MnAlGe (P4/nmm): Saturation moment per Mn atom of MnAlGe in its ferromagnetic state (Mn spins parallel), extrapolated to 0 K | experimental | value 1.7 muB/Mn
Mn3GaN (Pm-3m, film, 35 nm, 300 K): Remanent net magnetization per Mn (approximate), measured along [001] at 300 K, of the canted triangular antiferromagnet in a (001) film with about 0.3% biaxial strain (c/a = 0.9962, in-plane axes longer than the film normal) | experimental | value 0.004 muB/Mn